Cd2GaAgS4
Bandgap: 2.28 eV

AgGaSe2
Bandgap: 1.8 eV

GaTe
Bandgap: 1.66 eV

LiGaTe2
Bandgap: 2.31 eV